| Material | E_g (eV) |
|---|---|
| Na₃Sn₂ClF₆ | 3.88 |
| Cs₂NaVCl₆ | 2.64 |
| NaInO₂ | 3.9 |
| NaI | 5.9 |
| Cs₂NaYI₆ | 3.65 |
| Na₆CdS₄ | 2.92 |
| Na0.5Bi2.5Nb2O9 | 3.46 |
| NaAsSe₂ | 1.87 |
| NaNO₂ | 3.14 |
| NaSn0.5Fe0.5S2 | 1.5 |